Bandgap
- Cd0.9482Zn0.0518Te: 1.54 eV
- Li2HfTeO6: 3.98 eV
- Pb0.8Sn0.2Te: 0.2 eV
- rubidium hexabromotellurate(IV) (Rb2TeBr6): 2.19 eV